Table 7. Forbidden gap of some solids
Material	E_g (eV)
chromium antimony triselenide	0.7
LaFS0.25Se0.75	2.28
CuRh2Se4	0
GaV4Se8	0.17
CsAgSe4	1.63
Tl2SnHgSe4	1.26
LiAsSe2	1.06
hafnium diselenide	1.13
Tb4Ti(SeO)4	0.33
La2Co2Se2O3	1.4